CdSnSBr2
Band-gap energy: 2.72 eV

stannous oxide (SnO)
Band-gap energy: 0.7 eV

BaMnSnS4
Band-gap energy: 1.9 eV

Cs2Sn2S6
Band-gap energy: 2.44 eV

Li4CdSn2S7
Band-gap energy: 2.59 eV

rubidium hexachlorostannate(IV)
Band-gap energy: 4.42 eV

hafnium nickel tin
Band-gap energy: 0.49 eV

Ga4SnSe7
Band-gap energy: 2.55 eV

PdSn
Band-gap energy: 0 eV

zinc metastannate
Band-gap energy: 3.5 eV